Experiments find that Mg5Rh2 (P63/mmc) has a unit cell of a = 8.536 Å, c = 8.025 Å, 18.09 Å³ per atom.

Experiments find that Mn5Si0.5P0.5B2 (I4/mcm, 295 K) has a unit cell of a = 5.572 Å, c = 10.456 Å.

Experiment gives NiS (P63/mmc) a unit cell of a = 3.43 Å, c = 5.34 Å, 13.60 Å³ per atom.

Experiments find that TlTaF6 (R-3, powder) has a unit cell of c = 7.881 Å.